Measured properties

## NbSe2 (P63/mmc, 6-layer polytype, film, 1 layer): Mo fraction x on the Nb sites of monolayer Nb(1-x)Mo(x)Se2 at which the 3x3 charge-density-wave superlattice disappears (approximate; its STM Fourier peaks broaden and fade as x rises, at 0.3-2 K)
Experimental results
value: 0.2 Mo atoms per metal site